Another example is Al₂₃O₂₇N₅, with a band gap of approximately 6.2 eV. Zr₃Al₂ is metallic, so its band gap is 0 eV. YbAl₃ is a metallic conductor, and has no band gap. The band gap of BaAlGe is 0 eV, as it is metallic. Al₂Se₃ is known to have a band gap of 3.1 eV. Cr₂AlC is a metal, with no band gap.